Ag2BaGeSe4
Energy gap: 1.57 eV

BaCd2P2
Energy gap: 1.46 eV

Ba3In2Cu2S2O5
Energy gap: 1.77 eV

BaZr0.999Bi0.001O3
Energy gap: 4.9 eV

barium titanate (BaTiO3)
Energy gap: 3.22 eV

barium molybdate(VI)
Energy gap: 4.43 eV